Te2Pd
Band gap: 0 eV

YbPd
Band gap: 0 eV

PdP2
Band gap: 0.65 eV

GdPdBi
Band gap: 0.08 eV

PdSe2
Band gap: 0.4 eV

Cs2PdBr6
Band gap: 1.6 eV

YPd2Si2
Band gap: 0 eV

YbPdCu4
Band gap: 0 eV

YPd3
Band gap: 0 eV

K2PdBr4
Band gap: 1.82 eV